Laboratory data

Experiment gives NaSbF4 (P21/c, give or take 0.09, against InSb at liquid-nitrogen temperature, by Mössbauer spectroscopy, for Sb) an isomer shift of -4.96 mm/s.
Experiments find that Sn (Fd-3m, against SnO₂, for Sn) has an isomer shift of 2.02 mm/s.
Experiments find that SnSO4 (Pnma, against CaSnO₃, at 78 K, by Mössbauer spectroscopy, on a powder, for Sn) has an isomer shift of 3.969 mm/s.
Experiments find that CuFeS2 (I-42d, against α-iron, at room temperature, by Mössbauer spectroscopy, on synthetic samples, for Fe) has an isomer shift of 0.25 mm/s.
Experiment gives Cs2SnI6 (Fm-3m, against SnO₂, by Mössbauer spectroscopy, on a powder, for Sn) an isomer shift of 1.32 mm/s.
Experiment gives Li5Sn2 (R-3m, against BaSnO₃, at room temperature, by Mössbauer spectroscopy, for Sn) an isomer shift of 2.01 mm/s.
Experiment gives LaFe4Sb12 (Im-3, against α-iron at room temperature, at 295 K, by Mössbauer spectroscopy, for Fe) an isomer shift of 0.391 mm/s.
Experiments find that FeS2 (Pa-3, against α-iron, at 298 K, by Mössbauer spectroscopy, on a powder, for Fe) has an isomer shift of 0.31 mm/s.
Experiments find that Sr3SnO (Pm-3m, against BaSnO₃, at 300 K, by Mössbauer spectroscopy, on a powder, for Sn) has an isomer shift of 1.82 mm/s.
Experiments find that RhSnY (P-62m, against CaSnO₃, at 78 K, by ¹¹⁹Sn Mössbauer spectroscopy, for Sn) has an isomer shift of 1.75 mm/s.